LaZn3P3 is a narrow-gap material. Its bandgap is around 0.4 eV. YPO4 has a bandgap of 8.1 eV. Consider MgSiP2, which has a bandgap of 2.03 eV. What is the bandgap of CuGe2P3? It is 0.9 eV. For Cs5P5Se12, E_g = 2.17 eV. The bandgap in LaMnPO amounts to around 1.0 eV.